| compound | unit cell, experimental |
|---|---|
| Na2B5H5O11 (Pna21) | a = 12.015 Å, b = 6.518 Å, c = 11.173 Å, 9.51 Å³ per atom |
| Nb0.90Ni0.10B2 (P6/mmm) | a = 3.088 Å, c = 3.224 Å |